The energy gap is 1.8 eV for Na2CuSbS3 and 2.2 eV for Cu3LiSn2O6.